PdSi has a band gap of 0 eV. It is a metal.

For Ag2BaSiS4, the band gap is about 2.2 eV.

Ba3SiO is a semiconductor. Its band gap is 0.62 eV.

The accepted value for the band gap of Mg2Ge0.8Si0.2 is 0.71 eV.